Bi3SbO7 is a semiconductor whose band gap is about 2.71 eV. The valence and conduction bands of BiFeWO6 are separated by 2.35 eV. For BiRu, the band gap is zero. Bi5O7I has a band gap of approximately 2.59 eV.